For Pb3Sb8S15, the forbidden gap is 1.6 eV.

ScPdSb is characterized by a forbidden gap of about 0.23 eV.

Eg(Ba2FeSbS5) = 0.95 eV.

The accepted value for the forbidden gap of InSb is 0.17 eV.

LaSbSe2O is known to have a forbidden gap of 1.0 eV.

The valence and conduction bands of PtSb2 are separated by approximately 0.1 eV.